The energy gap in NaTePO5 amounts to 3.83 eV. Caesium telluride (Cs2Te) has a 3.3 eV energy gap. Bi2TeSe2 has a 0.25 eV energy gap. Cd0.2595Hg0.7405Te has an energy gap of 0.16 eV. It takes about 4.9 eV to lift an electron across the energy gap of Zn3Pb3TeP2O14. Sb1.97Cr0.03Te3 is a narrow-gap material whose energy gap is around 0.17 eV.